For Cu2CdGeS3.2Se0.8, E_g = 1.88 eV. SrCdSnSe₄ (E_g = 1.54 eV) is a semiconductor. The conduction band of Eu(CdP)₂ lies around 1.23 eV above its valence band. Cadmium(II) telluride possesses a bandgap of 1.48 eV.